Laboratory data

- MnGa (R-3m): unit cell (measured) a = 12.605 Å, c = 8.042 Å
- Ca0.1Sr0.9TiGeO5 (P21/c, 298 K): unit cell (measured) b = 9.056 Å
- RbAgF3 (I4/mcm, powder): unit cell (measured) a = 6.335 Å, c = 8.44 Å
- ScAuGe (P63mc): unit cell (measured) a = 4.308 Å, c = 6.846 Å
- RhTeCl (C2/m): unit cell (measured) b = 3.64 Å
- H7C2N (P21/c, 150 K): unit cell (measured) 7.98 Å³ per atom
- RbNbWO6 (Fd-3m): unit cell (measured) a = 10.368 Å
- BaLa2ZnO5 (I4/mcm): unit cell (measured) a = 6.91 Å, c = 11.598 Å, 15.38 Å³ per atom
- LiLa2HO3 (Immm): unit cell (measured) a = 3.572 Å, b = 3.764 Å, c = 12.979 Å
- Zn2AsHO5 (Pnnm): unit cell (measured) a = 8.343 Å, b = 8.566 Å, c = 6.077 Å, 12.06 Å³ per atom
- TiAl2 (I41/amd, powder): unit cell (measured) a = 3.971 Å, c = 24.313 Å
- AsS (P21/c, 296 K): unit cell (measured) 24.89 Å³ per atom